OsNb is metallic, so its bandgap is 0 eV.

For Os2Nb, the bandgap is zero.

La2IOs2 is metallic, so its bandgap is 0 eV.

Os is a metal, with no bandgap.

How wide is the bandgap in OsSi? It's approximately 0.34 eV.

OsW is a metallic conductor, and has no bandgap.